The valence and conduction bands of Zn0.59Be0.41Se are separated by 3.64 eV.

Gd2SnSe5 is characterized by a bandgap of around 1.7 eV.

The bandgap of Cu2ZnSnSe4 (1.0 eV) is narrower than that of YCuOSe (2.58 eV).

AgBi(PSe3)2 (Eg = 1.4 eV) is a semiconductor.

It takes about 1.34 eV to lift an electron across the bandgap of Ho4O4Se3.

ScAu is metallic, so its bandgap is 0 eV.

The bandgap in Sr3Sc2Cu2Se2O5 amounts to about 2.9 eV.

ScBr3 has a 3.5 eV bandgap.

ScB2 has a bandgap of 0 eV. It is a metal.